What is the forbidden gap of CuI? It is 3.0 eV.

LiCu3TiTe4 is a semiconductor with a forbidden gap of 1.34 eV.